Experimental results

In the laboratory, LuSnPd2 (Fm-3m) shows a unit cell of a = 6.64 Å, 18.3 Å³ per atom. According to lab measurements, Cr1.9Fe0.1O3 (R-3c) has a unit cell of a = 4.97 Å, c = 13.6 Å.